With a band gap of about 1.32 eV, CuIn5Se8 is a semiconductor.

Copper scandium oxide is known to have a band gap of 3.5 eV.

Sr3Sc2Cu2S2O5 is characterized by a band gap of 3.14 eV.

Cu0.68Ga0.64Ge0.35S2 has a band gap of about 2.3 eV.